It takes 3.28 eV to lift an electron across the bandgap of Gd2MoO6. The bandgap of KMo6S8 is 0 eV, as it is metallic.